Values from experiment

Ti2O3 (R-3c, film): Slope of the semiconductor-to-semimetal (gap-closing) transition temperature of Ti2O3 against the room-temperature c/a ratio, for c/a up to 2.75 (bulk: 433 K at 2.639); negative means that elongating c along [0001] while a contracts lowers the transition, by about 30 K per 0.01 in c/a. Films deformed by their growth conditions, not by an applied uniaxial stress by measurement -> value -3 10^3 K per unit of c/a